UPt5 is metallic, so its bandgap is 0 eV.

LaInPt is a metal, with no bandgap.

V3Pt is a metallic conductor, and has no bandgap.

What is the bandgap of PtSn4? It has none, as it is a metal.

Zr5Pt3 is metallic, so its bandgap is 0 eV.

The accepted value for the bandgap of Cs2PtCl6 is 2.16 eV.

For Mo3Pt, the bandgap is zero.

CaPtSi3 is a metal (E_g = 0 eV).

GaPt has no bandgap: it is a metal.

Mn3Pt is a metal, with no bandgap.